The gap of scandium monosilicide is 0 eV, as it is metallic. Al2Sc is a metal (E_g = 0 eV). Another example is ScPdSb, with a gap of 0.23 eV. It takes 3.5 eV to lift an electron across the gap of copper scandium oxide.